Some typical values of the band-gap energy are 4.9 eV for BaYSi4N7, 3.9 eV for Ba2WO5, 1.98 eV for BaHgSnSe4, 3.2 eV for BaZr0.92Fe0.08O3, 0 eV for BaCu13, 1.87 eV for BaHf0.057Zr0.943S3, 3.71 eV for BaBiClO2, 0.58 eV for Ba3GeO, 1.63 eV for Ba(CuSe)2 and 0 eV for BaO3Os.